PbTe0.6Se0.35S0.05's bandgap is 0.31 eV.

It takes around 0.33 eV to lift an electron across the bandgap of tellurium.

Bi2Te1.6S1.4 and dicerium tritelluride have bandgaps of 0.2 and 1.2 eV, respectively.